| Compound | Band gap (eV) |
|---|---|
| NaAu(IO₃)₄ | 2.6 |
| Cs₃Cu₂I₅ | 3.8 |
| Cs₃Bi₂I₆Br₃ | 2.05 |
| Tl₄CdI₆ | 2.8 |
| HgI₂ (tetragonal) | 2.13 |
| Cs₂NaScI₆ | 3.1 |